SrP2
Band gap: 1.3 eV

Sr2InO3CuSe
Band gap: 1.88 eV